Measured properties

MnCO3 (R-3c, powder, calcite structure, 300 K) | experimental | bulk modulus 107 GPa